[measured] Ti2.984Al0.964Si0.052 (P63/mmc): unit cell = a = 5.8 Å, c = 4.64 Å